Measured properties

In the laboratory, LiNi0.3Al0.2Co0.5O2 (R-3m) shows a unit cell of a = 2.829 Å, c = 14.14 Å.
According to lab measurements, C12H14Fe2N8O4S2 (I41/a) has a unit cell of a = 19.902 Å, c = 10.063 Å.